The accepted value for the bandgap of Li3PO4 is about 8.0 eV.

LiCaAlF6 is an insulator. Its bandgap is 12.65 eV.

For LiGaO2, E_g = 5.6 eV.

Li6PS5Cl's bandgap is around 3.88 eV.

Li3AlN2 is characterized by a bandgap of 4.4 eV.

What is the bandgap of LiLuF4? It is 11.0 eV.